{"formula": "PrScO3 (Pnma, 298 K)", "source": "experimental", "unit cell": "a = 5.78 Å, b = 8.025 Å, c = 5.608 Å, 13.01 Å³ per atom"}
{"formula": "EuAuP (P63/mmc)", "source": "experimental", "unit cell": "a = 4.313 Å, c = 8.258 Å"}
{"formula": "C6NF5 (C2/c, 298 K)", "source": "experimental", "unit cell": "12.19 Å³ per atom"}
{"formula": "In0.87499Pb0.12501 (I4/mmm, 78 K)", "source": "experimental", "unit cell": "c = 5.023 Å"}
{"formula": "Pb2HfF8 (Pna21, 301 K)", "source": "experimental", "unit cell": "a = 10.052 Å"}
{"formula": "Sb3Ir (Im-3)", "source": "experimental", "unit cell": "a = 9.253 Å, 24.76 Å³ per atom"}
{"formula": "C11H7 (P-1, 293 K)", "source": "experimental", "unit cell": "9.68 Å³ per atom"}
{"formula": "Fe2SiO4 (Pnma, 153 K)", "source": "experimental", "unit cell": "a = 10.46 Å, b = 6.082 Å, c = 4.815 Å, 10.94 Å³ per atom"}
{"formula": "RbInW2O8 (P-3m1)", "source": "experimental", "unit cell": "a = 5.84 Å, c = 7.598 Å, 18.70 Å³ per atom"}
{"formula": "C8H3F2NO (P21/c, 100 K)", "source": "experimental", "unit cell": "10.29 Å³ per atom"}
{"formula": "Pr (Fm-3m)", "source": "experimental", "unit cell": "a = 5.161 Å, 34.37 Å³ per atom"}
{"formula": "LuVO4 (I41/amd, 296 K)", "source": "experimental", "unit cell": "a = 7.024 Å, c = 6.229 Å"}
{"formula": "GaAg9Se6 (P213)", "source": "experimental", "unit cell": "a = 11.126 Å, 21.52 Å³ per atom"}
{"formula": "KBr (Fm-3m)", "source": "experimental", "unit cell": "a = 6.585 Å, 35.69 Å³ per atom"}
{"formula": "CdC4N8H6S2 (P21/c, 295 K)", "source": "experimental", "unit cell": "11.40 Å³ per atom"}
{"formula": "CdF2 (Fm-3m, 300 K)", "source": "experimental", "unit cell": "a = 5.393 Å"}